Bandgap
- gold dialuminide (AuAl2): 0 eV
- nickel monoboride: 0 eV
- KZn2BO3Cl2: 6.39 eV
- B2LuOs: 0 eV
- manganese aluminium boride: 0 eV
- BiB2O4(OH): 4.28 eV